Take the bandgap of Y₄GaSbS₉ to be 2.06 eV. The valence and conduction bands of Y₄Si₃S₁₂ are separated by around 2.5 eV. YSi₃Ni is a metallic conductor, and has no bandgap. Y₂InSbO₇ (Eg = 2.62 eV) is a semiconductor. YGa₂ is a metal (Eg = 0 eV). Y₂O₂Bi is a metal, with no bandgap.